Values from experiment

Q: What unit cell has been measured for BiV0.99Mo0.01O4 (C2/c, doped, monoclinic clinobisvanite)?
A: b = 11.7 Å.